LiSi₂N₃ is an insulator whose band gap is 6.4 eV.

TaON (P21/c) is known to have a band gap of about 2.4 eV.